LiInS₂ possesses a band gap of 3.57 eV. Hg₃Li is a metallic conductor, and has no band gap. Cs₂LiVO₄ is characterized by a band gap of around 3.7 eV. How wide is the band gap in Li₃CuO₃? It's approximately 0.88 eV.